Experimental results

| formula | value [THz], measured |
|---|---|
| GaSe (R3m): Frequency of the rigid-layer (interlayer shear) E'(2) phonon in ε-polytype GaSe with 2.07 mass% Te (about 2.4% of the Se replaced), down from 0.584 THz undoped | 0.564 |